Experimental results

compound	formation enthalpy (measured) [kJ/mol]
MgTi2O5 (Cmcm, 298 K)	-2510